| Crystal | Gap (eV) |
|---|---|
| YPtIn | 0 |
| Cu₃YSe₃ | 0.88 |